Values from experiment

Co3V2O8 (Cmce) was studied experimentally, and its unit cell equals a = 6.03 Å, b = 11.486 Å, c = 8.312 Å.